Zn0.9Ge0.9Ga0.2N2 and Li₂Mg₂Ge₂S₆ have forbidden gaps of 3.05 and 3.18 eV, respectively.